The conduction band of Cs2SnP2Se6 lies 2.06 eV above its valence band.

Ag1.5Cu1.5PS4 is a semiconductor with a band gap of 2.37 eV.

The band gap in Rb3AuP2Se8 amounts to about 2.22 eV.

W3P is metallic, so its band gap is 0 eV.